KSr4B3O9 is a wide-gap material. Its gap is around 3.91 eV. For AgRhO2, the gap is 1.7 eV.